LuGG has a band gap of approximately 5.53 eV.

The valence and conduction bands of ScNb(PbO₃)₂ are separated by 3.2 eV.

For Ca₄Bi₆O₁₃, $E_g$ = 2.82 eV.

Potassium chlorate(VII) (KClO₄) has a band gap of around 6.0 eV.

It takes around 3.8 eV to lift an electron across the band gap of Ba₅Nb₄O₁₅.

Neodymium monoxide has a band gap of 0 eV. It is a metal.

The band gap in Gd₂FeSbO₇ amounts to approximately 2.15 eV.

Bismuth silicon oxide has a band gap of 3.25 eV.

K0.3MoO3 possesses a band gap of 0.15 eV.

The band gap of La₃GaS₅O is around 2.3 eV.